K7TaAs4
Band gap: 1.8 eV

potassium calcium niobate
Band gap: 3.5 eV

KSc(SeO3)2
Band gap: 5.4 eV

KC6
Band gap: 0 eV

potassium fluoride
Band gap: 10.8 eV

KY(WO4)2
Band gap: 4.3 eV

K2Cd3Te4
Band gap: 2.26 eV

Na0.2K0.8AsSe2
Band gap: 2.07 eV

KLaTiO4
Band gap: 4.09 eV

potassium iodate (KIO3)
Band gap: 4.02 eV